Experimental results

As measured, TaSi2 (P6422, 295 K) is found to have a shear modulus of 151 GPa. ZnS (F-43m) was studied experimentally, and its shear modulus equals 30.9 GPa. As measured, Ce (Fm-3m) is found to have a shear modulus of 13.5 GPa. Al (Fm-3m) was studied experimentally, and its shear modulus equals 26.1 GPa. As measured, Fe0.69Mn0.31 (Fm-3m, fcc austenite (gamma), 300 K) is found to have a shear modulus of 70.7 GPa.